Tl2Sn2S5 (Eg = 1.17 eV) is a semiconductor. Pb2.8SBr1.8I1.9's bandgap is about 2.29 eV.